formula, source, unit cell
"BiTeCl (P63mc, hexagonal layered low-pressure phase)", lab-measured, "a = 4.245 Å, c = 12.399 Å"
"Mg(AlH4)2 (P-3m1, powder)", lab-measured, "a = 5.199 Å, c = 5.858 Å"
"EuS2 (P21/c, 293 K)", lab-measured, a = 7.944 Å
K5AgN2O4 (Pbam), lab-measured, "a = 7.158 Å, b = 13.931 Å, c = 5.394 Å, 22.41 Å³ per atom"
"Zr3Sb (I-4, polycrystal)", lab-measured, "a = 11.335 Å, c = 5.683 Å"
"HCO2 (P21/c, 156 K)", lab-measured, 9.57 Å³ per atom
Ca7B14Rh20 (Fmmm), lab-measured, "a = 5.53 Å, b = 9.652 Å, c = 40.42 Å, 13.16 Å³ per atom"
"OsB2 (P63/mmc, powder)", lab-measured, "a = 2.916 Å, c = 7.376 Å"